Some typical values of the band-gap energy are 4.68 eV for GeO2 (rutile), 1.4 eV for La2MnNiO6, 4.7 eV for Sr2YTaO6, 0 eV for SrIrO3, 2.83 eV for BiSnSbO6 and 4.02 eV for KIO3.